Laboratory data

Experiments find that PbTe (Fm-3m, at 4 K) has a gap (negative if inverted) of 0.19 eV.